Table 5. Band gap of some solids
Material	Eg (eV)
Cu2ZnSn0.5Ge0.5S4	1.94
Rb4GeP4Se12	2.0
CuLa3GeSe7	2.0
GeSe	1.16
Na2ZnGe2S6	3.25
Mn5Ge3	0